Table 5. Gap of some solids
Material	Eg (eV)
ScTlS₂	1.51
Mg(ScS₂)₂	3.0
Sr₂ScO₃CuSe	2.95
ScV0.4P0.6O4	3.61
Sc₂O₃	6.0
Re₂₄Sc₅	0
Cu₃ScS₃	1.86
Sc₅Si₃	0
LaScO₃	6.0
ScPdSb	0.23